Eu₂CuO₄ is known to have a bandgap of about 1.7 eV.

The conduction band of EuGa₂Te₄ lies 1.1 eV above its valence band.

Take the bandgap of HgEuGeSe₄ to be 1.97 eV.

EuNi₂P₂ is metallic, so its bandgap is 0 eV.

How wide is the bandgap in EuScCuS₃? It's 1.63 eV.

The bandgap in Eu₃In₂P₄ amounts to 0.5 eV.